Band-gap energy
- CaMg2AlN3: 3.54 eV
- Mg2Ge0.4Si0.6: 0.75 eV
- dicalcium magnesium disilicate: 7.0 eV
- Ba2Mg(BO2)6: 6.97 eV